| Crystal | Eg (eV) |
|---|---|
| CdIn2S4 | 2.28 |
| NiPS3 | 1.6 |
| LiCu3TiS4 | 2.23 |
| YbS | 1.0 |
| Tl2S5 | 1.5 |
| Ag2BaSiS4 | 2.2 |